Table 7. Bandgap of some solids
Material	E_g (eV)
K2Hg3Ge2S8	2.7
BaMnSnS4	1.9
AsSBr	2.5
NaHfCuS3	1.5
Sr2SnS3F2	3.06
Tl3NbS4	2.58
NbPS	0
PdPS	1.4
SnS1.74Se0.26	1.92
KCu4S2Te	0